Laboratory data

When IrSb3 (Im-3, powder, skutterudite, 300 K) is measured, the unit cell is a = 9.25 Å.
Researchers measured C25H19O2 (P-1, 102 K) and found that its unit cell is 10.05 Å³ per atom.
When Eu2Ge (Pnma) is measured, the unit cell is a = 7.869 Å, b = 5.077 Å, c = 9.416 Å, 31.35 Å³ per atom.
When PrPO4 (P21/c) is measured, the unit cell is 12.30 Å³ per atom.